| Compound | Band gap (eV) |
|---|---|
| Sn3Th | 0 |
| thorium disilicide (ThSi2) | 0 |
| thorium nitride fluoride | 3.0 |
| RhTh | 0 |
| ThPS | 0 |
| B6Th | 0 |
| Os3Th7 | 0 |
| trithorium tetranitride | 1.7 |
| Ir3Th7 | 0 |
| PtTh | 0 |